Ba2NbInO6 (Fm-3m) | experimental | unit cell a = 8.282 Å
CaIn2P2 (P63/mmc, 90 K) | experimental | unit cell a = 4.022 Å, c = 17.408 Å, 24.39 Å³ per atom
C6H15P2O10N3 (P21, 293 K) | experimental | unit cell 9.29 Å³ per atom
Li17Ag3Sn6 (P31m, 223 K) | experimental | unit cell a = 8.063 Å, c = 8.51 Å, 18.43 Å³ per atom
Mn6Si7Ni16 (Fm-3m) | experimental | unit cell a = 11.154 Å, 11.96 Å³ per atom
Zn0.6687Fe0.3313S (P63mc) | experimental | unit cell a = 3.839 Å
Ni2.972Ge0.56Al0.468 (Pm-3m) | experimental | unit cell a = 3.574 Å
ZrPo (P63/mmc) | experimental | unit cell a = 4.031 Å, c = 6.907 Å, 24.30 Å³ per atom
HoB2C2 (P4/mbm) | experimental | unit cell a = 5.341 Å, c = 3.536 Å, 10.09 Å³ per atom
C17H10F2O (P-1, 93 K) | experimental | unit cell 10.09 Å³ per atom
Er2Si2O7 (P21/c, powder, type D monoclinic, a, setting, 300 K) | experimental | unit cell a = 4.689 Å
SrZnSO (P63mc, powder) | experimental | unit cell a = 3.911 Å, c = 11.614 Å
Sr2CuO3 (Immm, powder) | experimental | unit cell b = 3.906 Å
ZrOs (Pm-3m) | experimental | unit cell a = 3.263 Å, 17.37 Å³ per atom
Sr2N (R-3m) | experimental | unit cell a = 3.85 Å
Eu3Ga8 (Immm) | experimental | unit cell a = 4.386 Å, b = 4.392 Å, c = 25.866 Å, 22.65 Å³ per atom
HfSn2 (P6222, powder) | experimental | unit cell a = 5.482 Å, c = 7.611 Å
LaCoB5O10 (P21/c) | experimental | unit cell 9.59 Å³ per atom
C10H10Cl4N2O2U (P-1, 298 K) | experimental | unit cell 13.16 Å³ per atom
In0.666Pd0.902Au0.432 (Pm-3m) | experimental | unit cell a = 3.219 Å
PrCo2P2 (I4/mmm, powder, 1.6 K) | experimental | unit cell c = 9.686 Å
Fe4H12C4S3N8O7 (P-1, 293 K) | experimental | unit cell 12.63 Å³ per atom
BaSiO3 (P212121, powder) | experimental | unit cell a = 4.585 Å, b = 5.619 Å, c = 12.45 Å
YbIrSb (Pnma) | experimental | unit cell b = 4.447 Å
NaBi2Sb3O11 (Pn-3, 293 K) | experimental | unit cell a = 9.492 Å, 12.58 Å³ per atom
Nb(SeCl)2 (P-1) | experimental | unit cell b = 6.53 Å, c = 7.26 Å
KGdTe4 (P4/nbm) | experimental | unit cell a = 6.843 Å
YMnO3 (Pnma, film, 28 nm, (010) face) | experimental | unit cell b = 7.398 Å, c = 5.26 Å
NaC3O3 (Fddd, 298 K) | experimental | unit cell a = 7.925 Å, b = 11.483 Å, c = 14.321 Å, 11.64 Å³ per atom
GaMo4Se8 (F-43m) | experimental | unit cell a = 10.16 Å, 20.17 Å³ per atom
LaInCu2 (Fm-3m) | experimental | unit cell a = 6.845 Å, 20.04 Å³ per atom
NdMnO3 (Pnma, powder, orthorhombic perovskite (O'), Pbnm setting, 300 K) | experimental | unit cell a = 5.429 Å, b = 5.844 Å